Table 9. Bandgap of some solids
Material	$E_g$ (eV)
Rb4Pb(PSe4)2	2.22
PbTb2Te4	0.49
Pb3Se2Br2	1.48
CsPbBr2Cl	2.57
PbVO3Cl	2.25
LaPb3	0